| Crystal | Band gap (eV) |
|---|---|
| ScV0.6P0.4O4 | 3.2 |
| nickel orthovanadate | 2.29 |
| Sr4V2(Se2O7)3 | 2.66 |
| ScV0.4P0.6O4 | 3.61 |
| lithium orthovanadate (Li3VO4) | 3.87 |
| Sr2V2Se3O13 | 2.96 |
| K2V3O8 | 0.5 |
| vanadium nitride | 0 |
| V3Pt | 0 |
| V3Pd | 0 |